Sc6OsTe2
Band gap: 0 eV

Os4Al13
Band gap: 0 eV

OsAsS
Band gap: 1.3 eV

NpOs2
Band gap: 0 eV

Y3Os4Ge13
Band gap: 0 eV

OsSbS
Band gap: 1.2 eV

OsW
Band gap: 0 eV

NaOsO3
Band gap: 0.1 eV

LaOs4As12
Band gap: 0 eV

osmium
Band gap: 0 eV